How wide is the gap in SrGe2O3S2? It's 3.73 eV. The conduction band of Mn4Ta2O9 lies approximately 3.5 eV above its valence band.